Laboratory data

As measured, FeSb3 (Im-3, powder, skutterudite (CoAs3 type)) is found to have a bulk modulus of 86 GPa.